Li2SrGeS4 is characterized by a bandgap of approximately 3.75 eV.

What is the bandgap of BiLi? It has none, as it is a metal.

For Li2MnSnSe4, the bandgap is 2.03 eV.

The valence and conduction bands of Li0.8Zn0.2Ge1.8Ga0.2N3 are separated by 3.54 eV.